The conduction band of GeS0.63Se0.37 lies about 1.42 eV above its valence band.

Ga0.8In1.2Se3 possesses a band gap of around 2.19 eV.

Tl3AsSe3 has a 1.3 eV band gap.

Consider MnPSe3, which has a band gap of around 2.27 eV.

With a band gap of about 1.75 eV, La3Se4Cl is a semiconductor.

La2Co2Se2O3 possesses a band gap of about 1.4 eV.

RuSe2 is a semiconductor. Its band gap is approximately 0.9 eV.

How wide is the band gap in Sb2Se3? It's 1.2 eV.

CuGaSe2's band gap is 1.68 eV.

For Mo6Se8, the band gap is zero.